H9PbC6S2BrO10 (P21/c, 295 K) was studied experimentally, and its unit cell equals 11.46 Å³ per atom.